Some typical values of the gap are 1.0 eV for Ag₆HgSiSe₆ and 2.05 eV for Tl₂Hg₃S₄.